chromium antimony trisulfide
Bandgap: 0.9 eV

Gd₂Ti₂S₂O₅
Bandgap: 1.88 eV

CaMo₆S₈
Bandgap: 0 eV

Cd(LuS₂)₂
Bandgap: 2.5 eV

barium titanium trisulfide (BaTiS₃)
Bandgap: 0.3 eV

Cu₃BiS₃
Bandgap: 1.2 eV

Na₆ZnS₄
Bandgap: 3.47 eV

thallium(I) sulfide (Tl₂S)
Bandgap: 1.2 eV

Cd₂Hg₂Br₂S₂
Bandgap: 2.41 eV

La₂O₂SO₄
Bandgap: 5.3 eV